Hg₄BiSe₂Cl₅
Band gap: 2.53 eV

BiLa
Band gap: 0 eV

Bi₂Sn₂O₇
Band gap: 2.75 eV

AgBi₃S₅
Band gap: 0.6 eV